{"formula": "Fe1.3Al0.5Ga0.2 (Pm-3m, 295 K)", "source": "experimental", "unit cell": "a = 2.9 Å"}